Pb5S2I6 is a semiconductor. Its gap is about 1.8 eV. For CsNiI3, the gap is 1.47 eV. With a gap of approximately 3.1 eV, Ba1.764H2.529I is a wide-gap material. The gap in CsIO3 amounts to 4.2 eV.